In the laboratory, BaF2 (Fm-3m, at 298 K, by ultrasonic pulse superposition, on a single crystal) shows an elastic constant C44 of 25.7 GPa. In the laboratory, Al2SiO4.58F1.42H0.58 (Pnma) shows an elastic constant C44 of 131.9 GPa. In the laboratory, YNi2B2C (I4/mmm, 77 K) shows an elastic constant C44 of 64.3 GPa. According to lab measurements, CH4N2O (P-421m, 293 K) has an elastic constant C44 of 6.2 GPa. According to lab measurements, PbTiO3 (P4mm) has an elastic constant C44 of 65.1 GPa. In the laboratory, MoPbO4 (I41/a) shows an elastic constant C44 of 26.7 GPa. According to lab measurements, CoO (Fm-3m) has an elastic constant C44 of 80.3 GPa. In the laboratory, AlPO4 (P3221) shows an elastic constant C44 of 43.1 GPa. According to lab measurements, VN (Fm-3m, film) has an elastic constant C44 of 133 GPa. In the laboratory, Nb0.56Mo0.44 (Im-3m, 298 K) shows an elastic constant C44 of 51.25 GPa. In the laboratory, ThO2 (Fm-3m, at room temperature, by time-domain Brillouin scattering, on a single crystal) shows an elastic constant C44 of 79.5 GPa. In the laboratory, BaTiO3 (P4mm) shows an elastic constant C44 of 61.1 GPa.